[lab-measured] In2Pd8Se (P4/mmm, powder): unit cell = a = 4.007 Å, c = 10.945 Å